Band gap
- ZnSnP₂ (chalcopyrite): 1.66 eV
- LaZn₃P₃: 0.4 eV